How wide is the band gap in Hf₃N₄? It's around 1.8 eV. Si₄Al₂O₂N₆ has a band gap of about 6.2 eV. For Cu₃N, the band gap is 1.75 eV. Mn₂As₄H₃₂S₁₆N₈ is a semiconductor whose band gap is around 2.31 eV.